formula	standard entropy (experimental) [J/(mol K)]
Ti3O5 (C2/m, 298.15 K)	129.3
CaSO6H4 (C2/c, 298.15 K)	193.8
Sb2Te2.4S0.6 (R-3m, 298 K)	228.9
CdTe (F-43m, 298 K)	96.36
CuSbS2 (Pnma, 298 K)	147.5
CoAs2.92 (Im-3, 298.15 K)	106.4
AlO(OH) (Cmcm, 298.15 K)	37
Fe3PO7 (R3m, 298.15 K)	219.8